Pentavanadium trisilicide is a metal, with no band gap. What is the band gap of VTa₃S₆? It has none, as it is a metal. Consider strontium pyrovanadate (Sr₂V₂O₇), which has a band gap of 2.97 eV. UMn₂Ge₂ is a metallic conductor, and has no band gap.